Zinc gallium telluride (ZnGa2Te4) and rubidium hexaiodotellurate have bandgaps of 1.35 and 1.43 eV, respectively. SiBiTe3 ($E_g$ = 0.25 eV) is a narrow-gap material. The valence and conduction bands of Bi0.6Sb1.4Te3 are separated by 0.18 eV. Another example is ytterbium(II) telluride, with a bandgap of about 1.8 eV. PbTe0.5Se0.35S0.15 is a narrow-gap material whose bandgap is 0.33 eV. Sn1.03Te possesses a bandgap of around 0.21 eV. Consider Se0.5Te0.5, which has a bandgap of 0.75 eV. Cu0.88Ag0.1InTe2 ($E_g$ = 0.96 eV) is a semiconductor. For CsCdTmTe3, the bandgap is about 2.01 eV.